Consider Sr2Ni0.4Zn0.6TeO6, which has a band gap of 3.86 eV.

EuNiGe3 is a metal, with no band gap.

SrNiSn3 is a metal, with no band gap.

For NiPtSi, the band gap is zero.

La3Ni4P4O2 has no band gap: it is a metal.

YbNi4P2 is a metal, with no band gap.

HfNiSn (E_g = 0.49 eV) is a narrow-gap material.

The band gap of La7Ni3 is 0 eV, as it is metallic.

ZrNiSn has a 0.46 eV band gap.

Ni3Bi2S2 is a metal, with no band gap.